Ga1.4Fe0.6O3 (C2/m, film, optical transmission) | experimental | smallest direct gap 3.6 eV